Band gap
- Ca₂CdAs₂: 1.0 eV
- Cd₃PCl₃: 2.7 eV
- CdAs₂: 1.0 eV
- Cu₂CdGeSe₄: 1.2 eV
- Zn0.33Cd0.67Se: 1.99 eV
- Zn0.97Cd0.03Se: 2.66 eV